Experiment gives Zr (P63/mmc) a Young's modulus of 97 GPa.

Experiments find that TaSi2 (P6422, 295 K) has a Young's modulus of 359 GPa.

Experiment gives Ti0.927Ag0.073 (P63/mmc) a Young's modulus of 130 GPa.

Experiments find that CrN (Fm-3m, film) has a Young's modulus of 400 GPa.